Experimental results

formula & method & value [1e-3 1/GPa] \\
\hline
CdCO3 (R-3c, powder, 295 K): Mean linear compressibility of the hexagonal a axis, -d(a/a0)/dP, over 0 to 7.3 GPa at room temperature (positive means a shrinks under pressure); second of two runs, with a0 from the recovered sample & experiment & 1.4 \\